K₂Cd(SeO₃)₂ has a 4.77 eV band gap. E_g(K0.5Bi0.5TiO3) = 3.01 eV. Another example is K₄GeP₄S₁₂, with a band gap of 3.0 eV. Take the band gap of KTaN₂ to be about 2.5 eV. CeIrAl₄Si₂ has a band gap of 0 eV. It is a metal. SrIr₂ is a metal, with no band gap.